Take the band gap of NaBi(WO₄)₂ to be about 3.47 eV. Consider Cs₃Bi₂Br₉, which has a band gap of 2.54 eV. For K0.5Bi0.5TiO3, the band gap is about 3.01 eV. For MgBi₂O₆, E_g = 1.8 eV.